{"formula": "Fe2P (P-62m): Ni fraction x in (Fe1-xNix)2P above which the measured magnetization is zero; the total moment falls monotonically as Ni replaces Fe", "source": "measured", "value [Ni fraction of the metal atoms]": 0.8}